CdEr2S4 is a semiconductor. Its gap is 1.8 eV.

Another example is Hg0.8Cd0.2Te, with a gap of 0.17 eV.

The gap is 1.8 eV in cadmium germanium diphosphide, against 0.55 eV in tricadmium diphosphide.

SrCdGeS4 is a semiconductor with a gap of 2.6 eV.

With a gap of 0.73 eV, LaCd3P3 is a semiconductor.

It takes 2.21 eV to lift an electron across the gap of Ba2Cd2Cu2S5.

Cd0.9Be0.1Te possesses a gap of 1.72 eV.

EuCdGeS4 and cadmium iodide (CdI2) have gaps of 2.5 and 3.5 eV, respectively.